In the laboratory, LiCl (Fm-3m, 300 K) shows an elastic constant C12 of 23 GPa. In the laboratory, LuPO4 (I41/amd) shows an elastic constant C12 of 36 GPa. In the laboratory, TiO2 (P42/mnm, 300 K) shows an elastic constant C12 of 175 GPa. According to lab measurements, Cs2AgBiBr6 (Fm-3m, 293 K) has an elastic constant C12 of 19 GPa. In the laboratory, Fe0.107Ni0.893 (Fm-3m, 4 K) shows an elastic constant C12 of 153 GPa.